Measured properties

composition	value (experimental) [A]
WO3 (P21/c, nanostructure, (P21/n setting): Lattice constant a (P21/n setting) of monoclinic WO3 doped with Cu (nominal 1 wt% CuCl2 added in synthesis), down from 7.2974 A in the undoped sample	7.2838
BaTiO3 (R3m): Amount by which the effective Cr3+-O distance is shorter than the Fe3+-O distance (positive = Cr-O shorter) for dilute dopants on the Ti site of BaTiO3, from superposition-model analysis of EPR crystal-field terms across the ferroelectric phases, the rhombohedral one included; Cr3+ stays centred in its oxygen octahedron	0.02
TiO2 (Pnma, (Pnma setting): Lattice constant c (Pnma setting) of cotunnite-type TiO2 compressed to 42 GPa; the value at that pressure, not a change	5.944
LiNbO3 (R3c, powder): Length of the three short Fe-O bonds of Fe3+ on the Li site in oxidised LiNbO3 with 1 mol% Fe (the short Li-O bond in the undoped crystal is about 2.06 A)	1.98
Mg2SiO4 (Pnma): Octahedral Mg-O bond length in the spinel phase (ringwoodite, Fd-3m) of Mg2SiO4, recovered to ambient conditions	2.07
Mg2SiO4 (Pnma): Tetrahedral Si-O bond length in the spinel phase (ringwoodite, Fd-3m) of Mg2SiO4, recovered to ambient conditions	1.665
TiN (Fm-3m, film): (200) lattice plane spacing d200 (half the cubic lattice constant) of the B-free TiN0.87 reference film of a series in which B replaces N; the spacing itself, not a change	2.129
V2O3 (R-3c): V-V distance across the shared octahedral face (the pair along hexagonal c) in the antiferromagnetic insulating state (monoclinic, below about 155 K), lengthened from 2.697 A in the paramagnetic corundum metal	2.745
ReO3 (Pm-3m, powder): Hexagonal lattice constant a of the P6322 polymorph of ReO3 (quenched from 8 GPa and 1173 K), at ambient pressure and room temperature; approximate value	4.85
SiO2 (P3221): Lattice constant c of alpha-quartz under 19.01 GPa of hydrostatic compression; it shrinks from 5.4067 A at ambient pressure	5.135
KBe2BO3F2 (R32, 291.4 K): Lattice constant c (hexagonal axes, six formula units, a cell doubled along c relative to the usual R32 phase) of the centrosymmetric R-3c polymorph of KBe2BO3F2 at 291.4 K	37.487
Ag (P63/mmc, 4-layer polytype): In-plane lattice constant a of silver in the four-layer 4H hexagonal polytype (P63/mmc) rather than two-layer hcp; the value itself, not a change	2.88
Bi2TeSe2 (R-3m, powder): Lattice constant c (hexagonal axes) of rhombohedral Bi2Se2Te compressed to 9.1 GPa	27.548
Fe (Im-3m, polycrystal, 295 K): Average distance from a substitutional Cr atom to its first-shell neighbours in bcc Fe containing 6.2 at.% Cr, by Cr K-edge EXAFS at room temperature	2.48
CoSi (P213): Nearest-neighbour Co-Ge bond length at room temperature with 2% of the Si in CoSi replaced by Ge; absolute length, +/-0.01 A, longer than the 2.33 A Co-Si bond of pure CoSi	2.38
Pt (Fm-3m): Cubic lattice constant of fcc Pt compressed to 0.95 GPa (ruby scale, helium medium) at room temperature, down from 3.92268 A at ambient pressure	3.9188